Forbidden gap
- NiMoO4 (C2/m): 2.2 eV
- Sr2Ni0.4Zn0.6TeO6: 3.86 eV
- NbNi2Sn: 0 eV
- DyNiSb: 0.13 eV